Laboratory data

[lab-measured] AgTl2I3 (R-3, polycrystal, 96% dense, 300 K): thermal conductivity = 0.21 W/(m K)
[lab-measured] Pb0.7Sn0.3Te0.2Se0.8 (Fm-3m, subtracted, 295 K): thermal conductivity = 0.61 W/(m K)
[lab-measured] Fe2O3 (R-3c, 300 K): thermal conductivity = 11.3 W/(m K)
[lab-measured] BeAl1.977Cr0.023O4 (Pnma, 300 K): thermal conductivity = 28.2 W/(m K)
[lab-measured] EuPO4 (P21/c, polycrystal, 298 K): thermal conductivity = 2.99 W/(m K)
[lab-measured] BaWO4 (I41/a, in the basal plane, 323.15 K): thermal conductivity = 2.324 W/(m K)
[lab-measured] AlVFe2 (Fm-3m, polycrystal, subtracted, 300 K): thermal conductivity = 26 W/(m K)
[lab-measured] InCuTe2 (I-42d, subtracted, 300 K): thermal conductivity = 4.8 W/(m K)